HfOs2 has no gap: it is a metal.

The gap of AlOs is 0 eV, as it is metallic.

What is the gap of Mo3Os? It has none, as it is a metal.

Os4Al13 has no gap: it is a metal.

Osmium diboride (OsB2) is a metal, with no gap.

OsTa is a metal (E_g = 0 eV).

Ca2FeOsO6 (E_g = 1.2 eV) is a semiconductor.

It takes 1.2 eV to lift an electron across the gap of osmium diphosphide (OsP2).

Ca2Os2O7 has a gap of around 0.24 eV.

IrOsY is a metallic conductor, and has no gap.